Laboratory data

## MgSiO3 (Pnma, polycrystal)
Lab-measured results
shear modulus: 172.9 GPa

## CaSO4 (Cmcm, 295 K)
Lab-measured results
shear modulus: 29.3 GPa

## Ge3N4 (Fd-3m)
Lab-measured results
shear modulus: 188 GPa

## AlSb (F-43m)
Lab-measured results
shear modulus: 31.9 GPa

## C (Fd-3m, 0 K)
Lab-measured results
shear modulus: 535.1 GPa

## MoN (P63mc)
Lab-measured results
shear modulus: 190 GPa

## Sc2O3 (Ia-3)
Lab-measured results
shear modulus: 90.52 GPa

## Re (P63/mmc)
Lab-measured results
shear modulus: 178.8 GPa

## Cu6Sn5 (C2/c)
Lab-measured results
shear modulus: 35.9 GPa

## Cu2Ga0.07Ge0.93Se3 (Imm2, 295 K)
Lab-measured results
shear modulus: 20 GPa

## HfO2 (P21/c, powder)
Lab-measured results
shear modulus: 109.2 GPa

## CaTiO3 (Pnma, polycrystal)
Lab-measured results
shear modulus: 105.5 GPa

## Be (P63/mmc)
Lab-measured results
shear modulus: 151 GPa

## Mg2Sn (Fm-3m)
Lab-measured results
shear modulus: 34.2 GPa

## TaCrO4 (P42/mnm)
Lab-measured results
shear modulus: 107 GPa

## VSi2 (P6422)
Lab-measured results
shear modulus: 147.9 GPa

## Na (Im-3m)
Lab-measured results
shear modulus: 2.1 GPa

## Yb (Fm-3m)
Lab-measured results
shear modulus: 9.9 GPa